Ga2Se1.2Te1.8's band gap is about 1.3 eV.

Ga2.5As1.5Se1.5 has a wider band gap (1.6 eV) than GeS0.46Se0.54 (1.36 eV).

Pr4Se3O4 and Li2HgGeSe4 have band gaps of 1.87 and 2.27 eV, respectively.

PbTe0.45Se0.35S0.2 possesses a band gap of 0.34 eV.